ScNiSb possesses a gap of approximately 0.38 eV. CeNi2 is a metallic conductor, and has no gap. Cu0.9Ni0.1 has a gap of 0 eV. It is a metal. InNi3 has a gap of 0 eV. It is a metal.